| Crystal | $E_g$ (eV) |
|---|---|
| Cu3TbS3 | 1.62 |
| CdEr2S4 | 1.8 |
| Mn2Ga2S5 | 1.58 |
| LaOCuS | 3.1 |
| mercuric sulfide (HgS) | 2.0 |
| Cu1.10Ga1.09Ge0.91S4 | 2.49 |
| Mo6S3Br6 | 1.64 |
| AgTlS2 | 1.1 |
| KCu4S2Te | 0 |
| Ba3S(GeOS3) | 3.63 |